Measured properties

Measurements on Na2.5Y0.75Nb0.25Cl6 (P21/c) yield a unit cell of b = 7.227 Å.